Values from experiment

Experiments find that SiO2 (P21/c) has a unit cell of 15.91 Å³ per atom. Experiments find that Rb2MnCl4 (I4/mmm) has a unit cell of a = 5.05 Å, c = 16.14 Å, 29.40 Å³ per atom. Experiments find that HoAs (Fm-3m) has a unit cell of a = 5.769 Å, 24.00 Å³ per atom. Experiments find that YbCoGe (Pnma) has a unit cell of a = 6.717 Å, b = 4.039 Å, c = 7.268 Å. Experiments find that HgH12C2Br4N6 (C2/c, 298 K) has a unit cell of 13.91 Å³ per atom. Experiments find that Cs4GeP4Se12 (Pca21, 293 K) has a unit cell of a = 14.327 Å, b = 7.62 Å, c = 24.63 Å, 32.01 Å³ per atom. Experiments find that Nd3F2Se2TaO4 (Pnma, orthorhombic La3F2Se2NbO4 type, Pnma setting, 293 K) has a unit cell of a = 11.207 Å, b = 3.931 Å, c = 17.786 Å. Experiments find that Gd2Si3Rh (P63/mmc) has a unit cell of a = 8.112 Å, c = 7.976 Å. Experiment gives SnGeS3 (P21/c) a unit cell of 24.47 Å³ per atom. Experiments find that CaCoAsHO5 (P212121, 273 K) has a unit cell of a = 5.916 Å, b = 7.492 Å, c = 8.995 Å, 11.07 Å³ per atom. Experiments find that C9H10 (P21/c, 298 K) has a unit cell of 8.95 Å³ per atom. Experiment gives Li12Al3Si4 (I-43d) a unit cell of a = 10.62 Å, 15.76 Å³ per atom. Experiment gives MnGa2O4 (Fd-3m, powder) a unit cell of a = 8.435 Å. Experiment gives Bi (R-3m, 4.2 K) a unit cell of a = 4.533 Å, c = 11.796 Å. Experiment gives CoSb2O6 (P42/mnm) a unit cell of a = 4.649 Å, c = 9.276 Å, 11.14 Å³ per atom. Experiment gives ScCuO2 (R-3m, 3-layer polytype) a unit cell of a = 3.216 Å, c = 17.089 Å.